Ag2WO4
Band gap: 3.21 eV

Ag2GeO3
Band gap: 1.8 eV

Ag3SI (β)
Band gap: 1.11 eV

AgRhO2
Band gap: 1.7 eV

AgI (wurtzite)
Band gap: 3.0 eV

AgNbO3
Band gap: 2.8 eV

AgBi(PS3)2
Band gap: 1.7 eV

AgCrSe2
Band gap: 0.5 eV

Pb10Ag3Sb11S28
Band gap: 1.39 eV

AgAlTe2
Band gap: 2.27 eV